| Compound | Band gap (eV) |
|---|---|
| lanthanum oxide iodide | 4.82 |
| potassium tetratitanate | 3.54 |
| LaOCuSe | 2.8 |
| Tb4O4Se3 | 1.38 |
| ZnBaOS | 3.9 |
| nickel(II) oxide | 3.85 |
| gadolinium orthoferrite (GdFeO3) | 2.21 |
| Ti4Ir2O | 0 |
| Cs2Nb4O11 | 3.7 |
| Rb2Ba(MoO4)2 | 4.4 |